Yb2Ni12P7
Gap: 0 eV

ytterbium nickel borocarbide
Gap: 0 eV

YbNi2Ge2
Gap: 0 eV

YbPd2Sn
Gap: 0 eV